Some typical values of the band gap are 4.3 eV for PbSeO4 and 1.41 eV for SnS0.34Se1.66.